The band gap in Zn0.4Mg0.6WO4 amounts to 4.76 eV. It takes approximately 3.23 eV to lift an electron across the band gap of Zn2InGaO5. Going from ZnCr2Se4 to BaZn(SeO3)2, the band gap rises from 1.28 eV to 3.8 eV. For Zn2In2S5, Eg = 2.62 eV. Li0.9Zn0.1Ge1.9Ga0.1N3 is characterized by a band gap of 3.72 eV.